UAl₃Ni₂ is a metal, with no energy gap.

Ni₃Se₄ is a metallic conductor, and has no energy gap.